{"formula": "NiS (P63/mmc, polycrystal): Temperature of the first-order transition to antiferromagnetic order (paramagnetic metal above) in Se-free hexagonal NiS, the x = 0 reference of a NiS1-xSex series in which it falls to 97 K at x = 0.11", "source": "lab-measured", "value [K]": 260}
{"formula": "Te2Mo (P21/m): Temperature of the first-order stacking transition from monoclinic 1T' (stable above) to orthorhombic Td (stable below) on cooling, in MoTe2 without W (x = 0 of a Mo1-xWxTe2 series)", "source": "lab-measured", "value [K]": 249}
{"formula": "Ba2BiSbO6 (Fm-3m, powder): Temperature of the structural (octahedral-tilt) transition of Ba2BiSbO6 between rhombohedral R-3 (stable below) and cubic Fm-3m (stable above), close to second order", "source": "lab-measured", "value [K]": 515}
{"formula": "TiAlCo2 (Fm-3m, polycrystal): Ferromagnetic Curie temperature of Co2TiAl with 25% of the Al replaced by Si (Co2TiAl0.75Si0.25); the temperature itself, not a shift", "source": "lab-measured", "value [K]": 235}
{"formula": "Fe3GeTe2 (P63/mmc, film, 1 layer): Approximate ferromagnetic Curie temperature of a one-layer epitaxial Fe3GeTe2 film, about 100 K below that of a ten-layer film (temperature sampled in 25 K steps)", "source": "lab-measured", "value [K]": 75}
{"formula": "Al(FeB)2 (Cmmm, polycrystal): Ferromagnetic Curie temperature of AlFe2B2 made with 0.1 Ge per formula in the melt (nominal Al1.2Fe1.9Ge0.1B2), up from 277 K without Ge. The Ge in the AlFe2B2 grains was below the EDS detection limit, so the amount dissolved and its site are unknown", "source": "lab-measured", "value [K]": 297}
{"formula": "Nb3Al (Pm-3n, polycrystal): Superconducting transition temperature (the value itself, not a shift) of A15 Nb3Al with a nominal 2.5% of the Nb replaced by Ti; the highest in a series with 0 to 3% Ti, and above that of undoped Nb3Al made by the same rapid heating, quenching and transformation route", "source": "lab-measured", "value [K]": 16.7}
{"formula": "Ba(FeAs)2 (I4/mmm, powder): Neel temperature of stripe antiferromagnetic (spin-density-wave) order, coincident with the tetragonal-to-orthorhombic transition, in BaFe2As2 with 20.5% of the As replaced by P", "source": "lab-measured", "value [K]": 80}
{"formula": "FeSe (P63/mmc, powder): Onset temperature, on heating, of the endothermic peritectoid change of tetragonal (P4/nmm) FeSe into hexagonal NiAs-type (P63/mmc) Fe0.96Se plus a trace of iron; the tetragonal phase is the stable one below it", "source": "lab-measured", "value [K]": 733}
{"formula": "Te2Mo (P21/m, film, 16 nm): Structural (stacking order) transition temperature from monoclinic 1T' to orthorhombic Td in a 16 nm thick MoTe2 flake, assigned from the resistivity maximum; lower than the bulk value of about 240 K", "source": "lab-measured", "value [K]": 208}
{"formula": "YFeO3 (Pnma, film, 4 nm): Néel temperature (canted antiferromagnetic order) of the orthorhombic phase in a 4 nm YFeO3 film, lower than the 593 K of a 28 nm film", "source": "lab-measured", "value [K]": 567}
{"formula": "Zn(CrS2)2 (Fd-3m, powder): Néel temperature of helical antiferromagnetic order in ZnCr2S4 with 10% of the Cr replaced by Al (ZnCr1.8Al0.2S4), down from 15.5 K without Al", "source": "lab-measured", "value [K]": 14.5}
{"formula": "SiO2 (P6222): Temperature of the displacive alpha-quartz to beta-quartz transition (beta is the phase above it) with 24% of the Si replaced by Ge: about 1300 +/- 50 K, up from 846 +/- 1 K in pure SiO2, so Ge makes the beta phase less stable relative to alpha. The value is the transition temperature itself, not the shift", "source": "lab-measured", "value [K]": 1300}
{"formula": "Cr2CuS4 (Fd-3m, polycrystal): Ferromagnetic Curie temperature of undoped CuCr2S4, the reference for a series with Zn replacing Cu", "source": "lab-measured", "value [K]": 420}
{"formula": "MnSi (P213): Helimagnetic ordering temperature under a hydrostatic pressure of 1.25 GPa (about 30 K at ambient pressure)", "source": "lab-measured", "value [K]": 10.06}
{"formula": "Fe5Si3 (P63/mcm, polycrystal): Ferromagnetic Curie temperature of Fe5Si3 with 28% of its Fe replaced by Mn (about 370 K without Mn)", "source": "lab-measured", "value [K]": 253.8}
{"formula": "FePt (P4/mmm): Curie temperature (ferromagnetic to paramagnetic) of chemically ordered L1_0 FePt", "source": "lab-measured", "value [K]": 750}
{"formula": "GdNi5 (P6/mmm): Curie temperature (ferrimagnetic order) of the end member GdCo5, all the Ni in GdNi5 replaced by Co", "source": "lab-measured", "value [K]": 1000}
{"formula": "La2CoMnO6 (P21/c, film, 8 nm): Ferromagnetic Curie temperature of an 8 nm thick Co-deficient (La2Co0.8Mn1.2O6) film on SrTiO3(001), the same as that of a 66 nm film", "source": "lab-measured", "value [K]": 223}
{"formula": "Mn3ZnC (Pm-3m, powder): Temperature below which ferromagnetic Mn3ZnC becomes a non-collinear ferrimagnet with an antiferromagnetic component (T_N)", "source": "lab-measured", "value [K]": 229}
{"formula": "NiAs (Cmc21): Temperature of the anomaly in the weak (001) neutron reflection of NiAs, which weakens on heating and is constant above it, identified with the transition from the low-temperature orthorhombic superstructure (reported as Cmc21, though this reflection suggests a lower symmetry) to the hexagonal NiAs type (P63/mmc)", "source": "lab-measured", "value [K]": 330}
{"formula": "UTeP (I4/mmm): Ferromagnetic Curie temperature with all P replaced by As (isostructural end member UAsTe), down from 85 K in unsubstituted UPTe", "source": "lab-measured", "value [K]": 66}
{"formula": "Al(FeB)2 (Cmmm): Ferromagnetic Curie temperature (lower of two steps, the upper at 95 K) with Mn on 46% of the Fe sites; 275 K without Mn", "source": "lab-measured", "value [K]": 40}
{"formula": "SnS (Pnma): Temperature of the structural transition from Pnma to Cmcm on heating, for unsubstituted SnS (x = 0 end of SnS1-xSex); it falls to 803 K with all S replaced by Se", "source": "lab-measured", "value [K]": 875}